InAs0.76P0.24 is known to have a band gap of about 0.61 eV. How wide is the band gap in K7TaAs4? It's about 1.8 eV. RbEuAsS3's band gap is 2.0 eV. GeAs2 is a semiconductor. Its band gap is 1.06 eV.